Band gap
- ScSi: 0 eV
- TiSiRu2: 0.24 eV